Forbidden gap
- Sb1.97Cr0.03Te3: 0.17 eV
- InTe: 0.22 eV
- Sr2ZnTeO6: 4.14 eV
- Sb2Se1.5Te1.5: 0.09 eV
- Se0.5Te0.5: 0.75 eV
- Sr2CaTeO6: 3.75 eV
- MnZnTe2: 2.0 eV
- Cd0.2595Hg0.7405Te: 0.16 eV
- AgTe3: 0 eV
- CuTeBr: 1.4 eV